The band gap of Na₈Mn₂(Ge₂Se₆)₂ (1.95 eV) is narrower than that of Cs2NaLu0.995Ce0.005Br6 (6.46 eV).

For NaH₃(SeO₃)₂, the band gap is 4.95 eV.

NaBa₄Ge₃S₁₀Cl has a band gap of about 3.49 eV.